| Material | Energy gap (eV) |
|---|---|
| KH3(SeO3)2 | 4.88 |
| C22H14 (P-1) | 1.78 |
| C22H22N2O2S2 | 2.73 |
| MnAs3H4S6N | 2.08 |
| Zn2BHO4 | 5.33 |
| NiOOH | 1.75 |
| C4H4N6O5 | 2.45 |
| dihydrogen monoxide | 7.4 |
| Na2H3C3N3O4 | 5.06 |
| NaH3(SeO3)2 | 4.95 |